Going from Cs2FeP2Se6 to Cs2KBiCl6, the band gap rises from 2.02 eV to 3.35 eV.